How wide is the forbidden gap in (K₃I)SmB₁₂(GaS₄)₃? It's approximately 2.35 eV.

MnGa₂S₄ is characterized by a forbidden gap of approximately 3.47 eV.

The accepted value for the forbidden gap of FeS is 0.1 eV.

Eg(Dy₄GaSbS₉) = 2.58 eV.

CdHgC₄(SN)₄ is a wide-gap material. Its forbidden gap is 3.27 eV.

CoTa₃S₆ is metallic, so its forbidden gap is 0 eV.

Zr₂SC is a metal, with no forbidden gap.

Another example is Tl₄SiS₄, with a forbidden gap of 2.2 eV.

Ag₆PS₅Cl has a 2.01 eV forbidden gap.

It takes about 2.57 eV to lift an electron across the forbidden gap of SrTmCuS₃.